For CeRh3C, the band gap is zero.

CeRh2Si2 is a metal, with no band gap.

For CeRu3B2, the band gap is zero.

Another example is dicerium trisulfide, with a band gap of 2.0 eV.

With a band gap of about 2.34 eV, Ce2SiS5 is a semiconductor.

The band gap of Ce4Si3S12 (2.38 eV) is narrower than that of cerium(IV) oxide (CeO2) (3.2 eV).

Another example is ZnCe6Si2S14, with a band gap of 1.8 eV.

CeYbS3 has a 1.3 eV band gap.

What is the band gap of CeZn? It has none, as it is a metal.